What is the forbidden gap of As0.7P0.3? It is about 0.28 eV. KCo2As2 is a metal (E_g = 0 eV).